Q: What unit cell has been measured for V0.6Cr1.4S3 (R-3, 295 K)?
A: a = 5.915 Å, c = 16.784 Å.

Q: What unit cell has been measured for Cs2NaErF6 (Fm-3m)?
A: a = 9.045 Å.

Q: What unit cell has been measured for Ag3PO4 (P-43n)?
A: a = 6.004 Å.

Q: What unit cell has been measured for CeAuAs2 (P4/nmm, powder)?
A: a = 4.114 Å, c = 10.153 Å.

Task: give the experimental result for Cs2PbCl6 (Fm-3m).
Answer: unit cell a = 10.416 Å, 31.39 Å³ per atom

Task: give the experimental result for SiC (P63mc).
Answer: unit cell a = 3.079 Å, c = 20.146 Å, 10.34 Å³ per atom

Q: What unit cell has been measured for Sm2Ga9Ru5 (I4/mmm, 293 K)?
A: a = 6.163 Å, c = 13.519 Å, 16.05 Å³ per atom.

Task: give the experimental result for Sm6Co(GeS7)2 (P63, 296 K).
Answer: unit cell a = 9.974 Å, c = 5.739 Å

Task: give the experimental result for Sb2PbO6 (P-31m).
Answer: unit cell a = 5.295 Å, c = 5.372 Å, 14.49 Å³ per atom

Q: What unit cell has been measured for MnC6ON8H10 (P-1, 100 K)?
A: 10.19 Å³ per atom.

Q: What unit cell has been measured for NiSnRh2 (Fm-3m)?
A: a = 6.136 Å, 14.44 Å³ per atom.

Q: What unit cell has been measured for Fe2.72Al0.12O4 (Fd-3m)?
A: a = 8.379 Å.

Q: What unit cell has been measured for KMnVO4 (P21/c, 293 K)?
A: 14.10 Å³ per atom.

Task: give the experimental result for Ni0.19Fe2.805O4 (Fd-3m, 295 K).
Answer: unit cell a = 8.389 Å

Q: What unit cell has been measured for Mo5PB2 (I4/mcm, powder, tetragonal Cr5B3 type, 300 K)?
A: a = 5.973 Å, c = 11.076 Å.

Task: give the experimental result for K3AuSe2 (R-3c).
Answer: unit cell a = 8.903 Å, c = 18.09 Å, 34.49 Å³ per atom